Cs2Sn2S6 possesses a band gap of around 2.44 eV. PdSn is a metal, with no band gap. Take the band gap of BaZr0.8Sn0.2O3 to be 4.5 eV. Pb2.2Sn0.8O4 is a semiconductor whose band gap is 2.5 eV. Eg(Cu2ZnSn0.5Ge0.5S4) = 1.94 eV. AuSn2 is a metal, with no band gap.